- Cs3CeCl6 (Fm-3m): melting point (experimental) 1078 K
- AuSn (P63/mmc): melting point (experimental) 693 K
- LiBr (Fm-3m): melting point (experimental) 825.1 K
- UO2 (Fm-3m, polycrystal): melting point (experimental) 3126 K